The band gap of In₃GaAs₄ is 0.57 eV. Ga0.917In0.083As0.079Sb0.921 possesses a band gap of around 0.62 eV. V₃As is metallic, so its band gap is 0 eV. The valence and conduction bands of GaAs0.5Sb0.5 are separated by about 0.81 eV.